Reported measurements

By experiment, one obtains for Zn3N2 (Ia-3, film, cubic anti-bixbyite, optical transmittance and reflectance) an optical gap of 1.31 eV.